Band-gap energy
- Lu₂Fe₃Si₅: 0 eV
- Ba₃Lu₄O₉: 5.64 eV
- B₂LuOs: 0 eV
- Lu₂SO₂: 4.48 eV
- lutetium bismuthide (LuBi): 0 eV
- Lu0.5Tb0.5VO4: 3.0 eV
- Lu0.5Er0.5VO4: 3.68 eV
- LuFeO₃: 2.06 eV
- lutetium sesquioxide: 5.5 eV
- LuRhO₃: 2.2 eV